Some typical values of the band gap are 2.37 eV for PbGa2GeS6, 4.13 eV for lithium orthothiogermanate, 3.03 eV for Ti0.77Ge0.23O2, 3.18 eV for Li2Mg2Ge2S6, 3.61 eV for Sr18Ge9O5S31, 0 eV for lanthanum digermanide (LaGe2), 0 eV for SrAlGe, 2.7 eV for SrGeO3 (Pm-3m), 3.72 eV for aluminium hydride and 2.58 eV for C16H22Br6F2N2Sn.